Zn0.25Mn0.75Ga2Se4 is a semiconductor whose band gap is 2.52 eV.

Take the band gap of Ca3Mn2O7 to be 1.29 eV.

The accepted value for the band gap of Cs2MnP2Se6 is 2.19 eV.

It takes approximately 1.28 eV to lift an electron across the band gap of YMnO3.